Some typical values of the band-gap energy are 0 eV for dibarium nitride, 0.89 eV for Sr3.00N0.97O0.050Bi1.060, 5.25 eV for Ba3Si6O12N2, 4.15 eV for lithium gallium nitride, 2.89 eV for Zn0.07Ga0.93N0.93O0.07, 5.0 eV for Mg2PN3, 5.06 eV for NaH4C3N3O4, 2.09 eV for C16H24Br2Cl2CuN2, 2.5 eV for RbTaN2 and 3.5 eV for manganese silicon nitride (MnSiN2).